Table 5. Energy gap of some solids
Material	E_g (eV)
RbFe₂As₂	0
InAs0.66P0.34	0.7
YbNi₄As₂	0
Cs₂SnAs₂Se₉	1.45